| Crystal | Band gap (eV) |
|---|---|
| RhTh | 0 |
| rhodium diarsenide | 1.15 |
| LiRh | 0 |
| NpRh2Sn | 0 |